{"formula": "Ca2VP3O11 (P21/c, 296 K)", "source": "lab-measured", "unit cell": "11.7 Å³ per atom"}
{"formula": "NaGaSi2O6 (C2/c, 296 K)", "source": "lab-measured", "unit cell": "10.4 Å³ per atom"}
{"formula": "BaNdCo2O5 (Pmmm)", "source": "lab-measured", "unit cell": "a = 3.93 Å, b = 3.96 Å, c = 7.53 Å, 13.0 Å³ per atom"}
{"formula": "PrPdSb2 (P4/nmm)", "source": "lab-measured", "unit cell": "a = 4.48 Å, c = 9.82 Å"}